Laboratory data

- PbWO4 (I41/a): unit cell (measured) a = 5.5 Å, c = 12.12 Å, 15.28 Å³ per atom
- Rb2YGaSi4O12 (C2/c, 293 K): unit cell (measured) 15.22 Å³ per atom
- Nb0.5Ta0.5Se2 (P63/mmc): unit cell (measured) a = 3.442 Å, c = 12.6 Å
- Bi2Se3 (R-3m, rhombohedral alpha, hexagonal setting): unit cell (measured) a = 4.143 Å, c = 28.636 Å
- Co0.8Fe0.2Ge (P213, film): unit cell (measured) a = 4.645 Å
- KTi3Si2P6O25 (P-31c): unit cell (measured) a = 8.265 Å, c = 17.038 Å, 13.62 Å³ per atom
- Zr0.45Hf0.55SiO4 (I41/amd): unit cell (measured) c = 5.966 Å
- Fe0.92Mn0.08Si2 (Cmce, 300 K): unit cell (measured) a = 9.874 Å, b = 7.809 Å, c = 7.847 Å
- Ni3Mo2SeO11 (P-1, 293 K): unit cell (measured) 11.78 Å³ per atom
- MnCaTa2O7 (Pmn21, powder, n=2 Ruddlesden-Popper-type layered perovskite, polar orthorhombic, P21nm setting, 300 K): unit cell (measured) a = 5.516 Å, b = 5.517 Å, c = 19.03 Å
- Mg0.94Pb0.06 (P63/mmc): unit cell (measured) a = 3.213 Å, c = 5.241 Å
- C13H18N2O7 (P1): unit cell (measured) 9.02 Å³ per atom
- Fe2PClO4 (C2/c): unit cell (measured) 13.54 Å³ per atom
- GeTe (R3m, powder): unit cell (measured) a = 4.163 Å
- Cs2LiIrC6N6 (Fm-3m): unit cell (measured) a = 10.72 Å, 19.25 Å³ per atom
- BaNiF4 (Cmc21): unit cell (measured) c = 5.78 Å